The band-gap energy is 1.78 eV for CsInSn2Se6, 3.25 eV for sodium tetrathiostannate (Na4SnS4), 0.93 eV for SrGa2Te4, 0 eV for SrPtAs, 4.1 eV for strontium monosulfide and 4.0 eV for Sr2WO5.